CsZr0.5W1.5O6 (E_g = 3.5 eV) is a wide-gap material. The bandgap of Zn0.25Mn0.75Ga2Se4 is 2.52 eV. The bandgap in Zn₂NCl amounts to 3.21 eV. E_g(YZnAsO) = 1.9 eV. Zinc nitride fluoride (Zn₂NF) is a semiconductor. Its bandgap is 2.8 eV. The bandgap of IrZn₂ is 0 eV, as it is metallic. For Na₂ZnSe₂, the bandgap is about 2.9 eV. CuZn is a metal, with no bandgap. For V₂Zn₃O₈, the bandgap is approximately 2.96 eV. Sr(ZnSb)₂ is a narrow-gap material. Its bandgap is approximately 0.27 eV.